The forbidden gap is 0 eV for CoTa2, 0 eV for Ti75Ta25, 1.64 eV for TaIrGe and 0 eV for CrTa3S6.